RbCrH4C4O10 (P21/c, 100 K) | lab-measured | unit cell 11.31 Å³ per atom
SrCeI4 (C2/c) | lab-measured | unit cell b = 14.783 Å
CdCO3 (R-3c, powder) | lab-measured | unit cell a = 4.92 Å, c = 16.296 Å
C18H14N2O2S2 (P21/c, 296.2 K) | lab-measured | unit cell a = 3.983 Å, b = 10.6 Å, c = 18.559 Å
K2PtC4I2N4 (P21/c) | lab-measured | unit cell 21.68 Å³ per atom
Sc2W3O12 (Pbcn, 50 K) | lab-measured | unit cell a = 13.32 Å, b = 9.591 Å, c = 9.683 Å, 18.19 Å³ per atom
C2H5O2N (P21, 290 K) | lab-measured | unit cell 7.89 Å³ per atom
KCuUSe3 (Cmcm, 296 K) | lab-measured | unit cell a = 4.112 Å, b = 14.437 Å, c = 10.675 Å
BaTiO3 (Pm-3m) | lab-measured | unit cell a = 4.006 Å, 12.86 Å³ per atom
K2SnTe3 (Cmce, 170 K) | lab-measured | unit cell a = 23.151 Å, b = 8.628 Å, c = 8.654 Å, 36.01 Å³ per atom
Nd4Se3N2 (C2/c) | lab-measured | unit cell 23.47 Å³ per atom
Si0.806Ge0.194B3 (Imma, 295 K) | lab-measured | unit cell a = 8.407 Å, b = 12.608 Å, c = 6.219 Å
Sr2V2O7 (P-1, powder) | lab-measured | unit cell a = 7.098 Å, b = 13.003 Å, c = 7.053 Å
Nb3Rh0.7Au0.3 (Pm-3n) | lab-measured | unit cell a = 5.157 Å
LaH4C2SO8 (P21/c) | lab-measured | unit cell 10.85 Å³ per atom
LiH3O2 (C2/m) | lab-measured | unit cell 7.59 Å³ per atom
CePdAl3 (I4mm, tetragonal BaNiSn3-type) | lab-measured | unit cell a = 4.343 Å, c = 10.578 Å
Co20.82Ta2.18B6 (Fm-3m) | lab-measured | unit cell a = 10.552 Å
Y2Si2O7 (C2/m) | lab-measured | unit cell a = 6.9 Å, b = 8.98 Å, c = 4.72 Å
GeP (I4mm, powder) | lab-measured | unit cell a = 3.544 Å, c = 5.581 Å
Al13Fe4 (C2/m, powder, monoclinic) | lab-measured | unit cell a = 15.495 Å, b = 8.084 Å, c = 12.491 Å
Na3AlF6 (P21/c) | lab-measured | unit cell 11.74 Å³ per atom
LiUF6 (R-3, 100 K) | lab-measured | unit cell c = 14.265 Å
Y2Hf2O7 (Fm-3m, 303 K) | lab-measured | unit cell a = 5.187 Å